SrPt3P is a metallic conductor, and has no band gap. The conduction band of Li3GaP2 lies approximately 2.18 eV above its valence band. E_g(LaMnPO) = 1.0 eV. Eu3InP3 has a 0.5 eV band gap.